Consider InGaZn₉O₁₂, which has a gap of 3.02 eV.

What is the gap of Zn0.05Cd0.95S? It is 2.48 eV.

For ZnCe₆Si₂S₁₄, the gap is 1.8 eV.

With a gap of about 1.5 eV, Zn₃P₂ is a semiconductor.